ScGa3 is a metal, with no band gap. Scandium (Sc) is a metallic conductor, and has no band gap. ZnSc2S2.8Se1.2 is a semiconductor whose band gap is 1.83 eV. How wide is the band gap in ScV0.1P0.9O4? It's 4.24 eV. Scandium monosulphide is metallic, so its band gap is 0 eV. Consider scandium sesquisulfide (Sc2S3), which has a band gap of around 2.8 eV. Scandium digermanide is a metal, with no band gap. The band gap is 2.13 eV in scandium(III) selenide (Sc2Se3), against 1.2 eV in NaScTe2. For ZnSc2S4, E_g = 2.1 eV.